Ti₃Ir
Forbidden gap: 0 eV

iridium trisilicide
Forbidden gap: 0 eV

iridium diselenide
Forbidden gap: 1.0 eV

IrMn₃
Forbidden gap: 0 eV